Laboratory data

composition & method & unit cell \\
\hline
C6H6O2N2S (P21/c, 293 K) & experiment & 10.78 Å³ per atom \\
Eu2TaO2.80N1.20 (I41/acd, powder, n = 1 Ruddlesden-Popper, tetragonal superstructure with doubled c, 300 K) & experiment & a = 5.719 Å, c = 25.001 Å \\
RbBiO2 (C2/c) & experiment & a = 8.062 Å, b = 8.389 Å, c = 5.981 Å \\
C8H16BrCuS4 (I4, 150 K) & experiment & a = 8.733 Å, c = 8.251 Å, 10.49 Å³ per atom \\
TaFeGe (Pnma, powder) & experiment & a = 6.245 Å \\
Hf3Fe(CuS4)2 (Fd-3m) & experiment & a = 10.334 Å \\
C8H9 (P21/c, 293 K) & experiment & 9.42 Å³ per atom \\
Ba7B12Ir12 (R-3m) & experiment & a = 15.222 Å, c = 8.358 Å, 18.03 Å³ per atom \\
SrMgUH24C3O23 (P21/m) & experiment & 9.97 Å³ per atom \\
Ba3Sr2Ta4O15 (P-3m1) & experiment & a = 5.72 Å, c = 11.78 Å \\
BaFe2Se4O12 (P2/c) & experiment & 14.66 Å³ per atom \\
YNi2 (Fd-3m) & experiment & a = 7.181 Å, 15.43 Å³ per atom \\
Lu2Ir3Si5 (Ibam, powder, orthorhombic U2Co3Si5 type, Ibam setting, 300 K) & experiment & a = 9.915 Å, b = 11.287 Å, c = 5.722 Å \\
HfMo2 (Fd-3m) & experiment & a = 7.555 Å, 17.97 Å³ per atom \\
CuAlSe2 (I-42d) & experiment & a = 5.6 Å, c = 10.9 Å \\
AgTe6Mo6 (C2/m) & experiment & 24.63 Å³ per atom \\
BaNaP3H6O12 (P-1) & experiment & 11.88 Å³ per atom \\
CaNi2Zn3 (P6/mmm, 298 K) & experiment & a = 8.981 Å, c = 4.066 Å \\
Bi0.5Na0.5Ti0.3Zr0.7O3 (Pnma, 295 K) & experiment & a = 5.704 Å, b = 8.053 Å, c = 5.642 Å \\
AlAgSe2 (I-42d) & experiment & a = 5.956 Å, c = 10.75 Å, 23.83 Å³ per atom \\
C8H8ClN3S (P-1, 173 K) & experiment & 11.30 Å³ per atom \\
Zn(NH3)4MoO4(H2O)2 (F23, powder, cubic) & experiment & a = 10.345 Å \\
ErAu (Pm-3m) & experiment & a = 3.527 Å, 21.94 Å³ per atom \\
CuH5C2IN (C2/c, 150 K) & experiment & 12.18 Å³ per atom \\